C18H12F4MnN2O6 (P-1, 291 K) | lab-measured | unit cell 10.7 Å³ per atom